Dy4Ti(SeO)4
Band gap: 0.31 eV

Er2S3
Band gap: 2.58 eV

NaEr(MoO4)2
Band gap: 3.69 eV

ErMnO3
Band gap: 1.6 eV